How wide is the band gap in Sr2YTaO6? It's 4.7 eV. What is the band gap of LaVO4? It is 3.5 eV. Ti0.99Sn0.01O2 is a wide-gap material with a band gap of around 3.32 eV. What is the band gap of MgMoO4? It is approximately 4.97 eV.